Mercuric sulfate (HgSO₄) has a gap of 4.13 eV.

Mn₂Ga₂S₅ is a semiconductor. Its gap is 1.58 eV.

Gadolinium(III) sulfide is a semiconductor. Its gap is 2.55 eV.

CeTmS₃'s gap is about 1.3 eV.

Rb₃Cu₈S₆ has no gap: it is a metal.

For CsYSiS₄, the gap is 3.8 eV.